| Crystal | Bandgap (eV) |
|---|---|
| MoBe12 | 0 |
| La2Mo3O12 | 3.6 |
| Li0.95Zn0.05Ge1.95Ga0.05N3 | 3.81 |
| BaNbO2N | 1.7 |
| C14H14N2O2 | 2.5 |
| Ca2InN | 0 |
| MgSnN2 | 2.3 |
| Ba2Si5N8 | 4.43 |
| Ni3CuN | 0 |
| Ni(CN)2 | 2.0 |